SnSe2 (P-3m1, piezoreflectance, 300 K) was studied experimentally, and its band gap equals 1.21 eV. As measured, GeS0.79Se0.21 (Pnma, room-temperature absorption) is found to have a band gap of 1.49 eV. In2Se2.49Te0.51 (P61, film, optical transmission) was studied experimentally, and its band gap equals 1.45 eV. Sr2SiS4 (P21/m, powder, monoclinic P21/m, diffuse reflectance) was studied experimentally, and its band gap equals 4.35 eV. As measured, ScV0.5P0.5O4 (I41/amd, diffuse reflectance, 295 K) is found to have a band gap of 3.46 eV. As measured, Cs2AgBiBr6 (Fm-3m, powder, cubic double perovskite, UV-Vis absorption) is found to have a band gap of 2.05 eV. As measured, Ni0.08Mg0.92O (Fm-3m, film, optical absorption) is found to have a band gap of 4.8 eV. Cu2FeSnSe4 (I-42m, film, optical transmission) was studied experimentally, and its band gap equals 1.1 eV. As measured, KBiS2 (R-3m, powder, diffuse reflectance) is found to have a band gap of 1.55 eV. As measured, Sn2S3 (Pnma, XPS and inverse photoemission) is found to have a band gap of 1.1 eV. Ti0.973P0.027O2 (I41/amd, film, UV-vis transmission) was studied experimentally, and its band gap equals 3.39 eV. As measured, Ni3V2O8 (Cmce, Kagome staircase, commensurate antiferromagnetic state, optical absorption, 1.6 K) is found to have a band gap of 2.35 eV. Al1.3Ga0.7O3 (R-3c, XPS energy-loss onset) was studied experimentally, and its band gap equals 7.3 eV. As measured, Ag2SeO3 (P21/c, powder, diffuse reflectance) is found to have a band gap of 3.72 eV. WSe2 (P63/mmc, an indirect gap, at an unstated temperature) was studied experimentally, and its band gap equals 1.25 eV. BiSCl (Pnma, experimental value quoted from Springer Materials) was studied experimentally, and its band gap equals 1.89 eV. BaCu3GaS4 (P3221, UV-vis diffuse reflectance) was studied experimentally, and its band gap equals 2.2 eV. As measured, PbTe0.45Se0.35S0.2 (Fm-3m, diffuse reflectance) is found to have a band gap of 0.34 eV. As measured, Xe (Fm-3m) is found to have a band gap of 9.29 eV. As measured, CuGaTe2 (I-42d, film, optical absorption) is found to have a band gap of 1.32 eV. As measured, TeO2 (Pbca, nanostructure, 2 layers, scanning tunnelling spectroscopy) is found to have a band gap of 3.66 eV. Mn2V2O7 (C2/m, powder, beta, monoclinic thortveitite-like, UV-vis diffuse reflectance) was studied experimentally, and its band gap equals 1.75 eV. CdSiAs2 (I-42d) was studied experimentally, and its band gap equals 1.55 eV. WS2 (P63/mmc, monolayer, reflectance contrast spectroscopy, 20 K) was studied experimentally, and its band gap equals 2.41 eV.